The bandgap is 2.03 eV in GaP0.5As0.5, against 1.45 eV in Ba2As2Se5. LaFe4As12 is metallic, so its bandgap is 0 eV. Diiron arsenide is a metal (E_g = 0 eV). Nb2AsC is a metal, with no bandgap. Take the bandgap of FeAsSe to be 0.6 eV.